Table 9. Bandgap of some solids
Material	E_g (eV)
DyNi2B2C	0
CeNi2	0
ZrNi2Ga	0
Ni3N	0
HoNi0.92Sb	0.15
BiNi	0
ScNiSb	0.38
U3Ni3Sb4	0.27
Li0.031Ni0.969O	3.84
Ce2Ni3Si5	0